BS exhibits a bandgap of about 3.1 eV.

Re3B has no bandgap: it is a metal.

Pd5B2 has a bandgap of 0 eV. It is a metal.

SiB3's bandgap is 2.0 eV.